The band-gap energy is 1.64 eV for Cd0.95Be0.05Te and 4.2 eV for beryllium selenide.